Forbidden gap
- RbCuZrS₃: 1.44 eV
- Rb₂Hg₃Sn₂S₈: 2.4 eV
- Rb₆(PS₅)(P₂S₁₀): 2.3 eV
- RbPAuSe₃: 1.95 eV